Band gap
- Al0.25Ga0.25In0.5P: 2.25 eV
- OsZrP: 0 eV
- Na6Pb3(PS4)4: 2.7 eV
- GeP: 0.9 eV
- SnP2S6: 2.3 eV
- BaNb2P2O11: 3.55 eV
- HfRuP: 0 eV
- ZnSiP2: 2.1 eV
- SmFe4P12: 0 eV
- Cs4GeP4Se12: 2.0 eV